Table 6. Bandgap of some solids
Material	Eg (eV)
PdSe2	0.4
Sn4Se3S	0.94
HfS0.51Se1.49	1.35
RuSe2	0.9
Cu2.07Zn1.06Ge0.86Si0.10Se4	1.36
BaIn2Se4	2.62
Rb4GeP4Se12	2.0
Tl2SnSe3	1.3
Li5GaSe4	3.2
Mo4Ru2Se8	1.3